The band gap is 1.86 eV for Ag0.5Ga0.5Ge0.5Se2, 1.21 eV for GeS0.15Se0.85, 0 eV for Y2PdGe3 and 0.54 eV for magnesium germanide (Mg2Ge).